Pb0.97Ge0.03Se is known to have a band gap of around 0.25 eV. BaZn(SeO3)2 has a 3.8 eV band gap. With a band gap of 0.82 eV, Ag8SnSe6 is a semiconductor. What is the band gap of cadmium selenide (CdSe)? It is 1.74 eV. What is the band gap of Cu2BaSnSe4? It is about 1.72 eV. KHgSbSe3 is characterized by a band gap of 1.85 eV. How wide is the band gap in Gd2SeO2? It's 3.6 eV. Y4O4Se2.83 ($E_g$ = 1.28 eV) is a semiconductor. Another example is BaFe2Se3, with a band gap of 0.25 eV. LaFS0.11Se0.89 ($E_g$ = 2.23 eV) is a semiconductor.